Experimental results

| formula | unit cell, experimental |
|---|---|
| Cs2Sn0.99Ga0.01I5.99 (Fm-3m) | a = 11.642 Å |
| Ca4GdB3O10 (Cm) | 12.49 Å³ per atom |